Cs2NaLu0.995Ce0.005Br6 possesses a bandgap of 6.46 eV. RbSn₂Br₅ has a 3.08 eV bandgap. NiBr₂ is a wide-gap material whose bandgap is 3.5 eV. RbGeBr₃ is a semiconductor. Its bandgap is 2.74 eV.